Laboratory data

K3Gd(PO4)2 (P21/m, 293 K) by measurement -> unit cell a = 7.415 Å, b = 5.621 Å, c = 9.445 Å
Gd2ScNbO7 (Fd-3m) by measurement -> unit cell a = 10.443 Å
Be2BH3O5 (P63) by measurement -> unit cell a = 4.433 Å, c = 10.638 Å
Bi3Te2S (P-3m1) by measurement -> unit cell a = 4.304 Å, c = 23.475 Å
CeCdAu (P-62m) by measurement -> unit cell a = 7.829 Å, c = 4.1 Å, 24.18 Å³ per atom
Cu69Al17Mn14 (Fm-3m, L2_1-type ordered BCC (Heusler), off-stoichiometric, 300 K) by measurement -> unit cell a = 5.896 Å
NiH12N2O12 (P-1, 100 K) by measurement -> unit cell 8.61 Å³ per atom
TiRuP (P-62m, powder) by measurement -> unit cell c = 3.542 Å
C5H3F3NO (P-1, 294 K) by measurement -> unit cell 10.64 Å³ per atom
H15C4N3Cl2 (Pnma, 100 K) by measurement -> unit cell a = 8.66 Å, b = 8.795 Å, c = 11.936 Å, 9.47 Å³ per atom
KZnBe3F9 (P-6c2) by measurement -> unit cell a = 6.583 Å, c = 9.623 Å
K3P4H5O14 (C2/c) by measurement -> unit cell 12.66 Å³ per atom